Another example is NaYbO2, with a band gap of about 4.5 eV.

With a band gap of around 2.95 eV, Na2Te3Mo3O16 is a semiconductor.

NdGaO3 (E_g = 3.8 eV) is a wide-gap material.

For ZnMoO4, the band gap is 3.22 eV.